Experimental results

compound & method & value [degC] \\
\hline
BeO (P42/mnm): Temperature at which the high-temperature phase of BeO (beta, later solved as P42/mnm) appears from wurtzite BeO on heating (uncertainty 50 degC) & experiment & 2080 \\
MnPd (P4/mmm, powder): Néel temperature (antiferromagnetic order) of Mn-rich Mn1.03Pd0.97, whose excess Mn is taken to occupy about 3% of the Pd sites as antisites; lower than the 540 ± 10 °C of stoichiometric MnPd in the same study & experiment & 490 \\
Hf (P63/mmc): Temperature at which the hcp-to-bcc transformation begins in Hf containing 5.7 at.% Zr (Zr lowers it; the same source gives 1750 degC for Zr-free Hf) & experiment & 1690 \\
AlFe3 (Fm-3m, polycrystal): Rise of the D03-to-B2 chemical order-disorder temperature of Fe3Al when 5 at% Cu (of all atoms) replaces Fe, against binary Fe-Al of the same Al content (25 to 30 at% Al). Positive means Cu raises it. Approximate; the maximum, at 26.5 at% Al, goes from 551.4 degC (earlier work on the binary) to about 566 degC & experiment & 15 \\
GaFe3 (Fm-3m, polycrystal): Temperature at which the hexagonal D019 phase appears on continuous heating of single-phase D03 Fe3Ga with about half of the Ga replaced by Ge (Fe74.4Ga13.1Ge12.5); the temperature itself, not a shift & experiment & 700 \\
ZnNi (Pm-3m): Peritectoid temperature on the Ni-rich side, above which tetragonal P4/mmm NiZn changes to CsCl-type beta NiZn (47.3 at.% Zn) plus some fcc Ni solid solution; the CsCl type is the high-temperature form & experiment & 810 \\
ZnNi (Pm-3m): Eutectoid temperature on the Zn-rich side, below which CsCl-type beta NiZn (54.3 at.% Zn) changes to tetragonal P4/mmm NiZn (52.2 at.% Zn) plus some gamma phase; the CsCl type is the high-temperature form & experiment & 675 \\
TiH2 (I4/mmm): Temperature of the structural transition from tetragonal (bct, low-temperature) to cubic (fcc, high-temperature) TiH2 under a pressure of 8.7 GPa; pressure raises it from around room temperature at ambient pressure & experiment & 200 \\
GeTe (R3m): Approximate temperature of the polar rhombohedral to cubic rock-salt transition with 50% of Ge replaced by Sn, down from about 430 °C (703 K) in undoped GeTe & experiment & 160 \\
BaTiO3 (Pm-3m, film): Ferroelectric Curie temperature (permittivity maximum) of a (001) BaTiO3/BaZrO3 superlattice with equal layers, 6.67 nm BaTiO3 and 6.65 nm BaZrO3 (period 13.32 nm, about 16 cells of each); the temperature itself, not a shift, and far above that of bulk or thin-film BaTiO3 & experiment & 393 \\
NbN (P63/mmc): Temperature of the congruent structural transition, on heating, from hexagonal P63/mmc NbN (TiP type, called eta or epsilon) to rocksalt delta-NbN(1-x). It is bracketed between 1300 and 1320 degC: the hexagonal phase is present after annealing at 1300 degC and absent at 1320 degC, so the value is the upper bound. Hexagonal is the stable low-temperature form and rocksalt the high-temperature form & experiment & 1320 \\
Ti (P6/mmm, polycrystal): Temperature at which metastable omega-phase Ti with 50.4 at.% Zr begins to revert to the alpha (hcp) phase on heating at 20 K/min at atmospheric pressure (complete at 470 degC); not an equilibrium temperature & experiment & 425 \\
Ta2C (P-3m1, polycrystal): Carbon-sublattice ordering temperature of Ta2C with about 22% of Ta replaced by Zr: on cooling, disordered beta-(Ta,Zr)2C turns eutectoidally into ordered alpha-(Ta,Zr)2C plus metal and monocarbide. Zr lowers it from 2180 °C (metal-rich side) or 1930 °C (carbon-rich side) in undoped Ta2C & experiment & 1820 \\
RbCl (Fm-3m): Lowest liquidus temperature of RbCl(1-x)I(x), at x = 0.55, reported as a solid-solution melting minimum (other studies describe it as a eutectic; pure RbCl melts at 720 degC) & experiment & 560 \\
InCuSe2 (I-42d, nanostructure): Temperature up to which metastable wurtzite-type CuInSe2 nanoparticles (hexagonal Se stacking, P63mc subcell with a Cu/In superstructure) persist on heating; above it they start to transform into the stable chalcopyrite phase (a kinetic limit, not an equilibrium transition) & experiment & 400 \\
Bi2Pt (P31m): Temperature of the equilibrium transition between cubic pyrite-type (beta, Pa-3) and trigonal (gamma, P31m) PtBi2 at ambient pressure. Cubic to trigonal is endothermic on heating, so the cubic phase has the lower enthalpy and is the stable one of the two below this temperature & experiment & 420 \\
ZrO2 (P21/c, powder): Temperature at which ZrO2 with 10% of its Zr replaced by Ce finishes returning from tetragonal to monoclinic on cooling (martensite finish, approximate) & experiment & 150 \\
CaCl2 (Pnnm, powder): Temperature of the continuous transition from orthorhombic Pnnm to tetragonal rutile-type P42/mnm on heating, at ambient pressure & experiment & 235 \\
TiPd (Pm-3m): Austenite finish temperature Af of equiatomic TiPd: on heating, the reversion of orthorhombic B19 (Pmma) martensite to the cubic CsCl-type (B2) phase is complete & experiment & 550 \\
MgCO3 (R-3c, powder): Cation order-disorder temperature with half the Mg in MgCO3 replaced by Cd, at 1 GPa: below it Mg and Cd order in alternate layers (dolomite type, R-3), above it they are random (R-3c) & experiment & 702 \\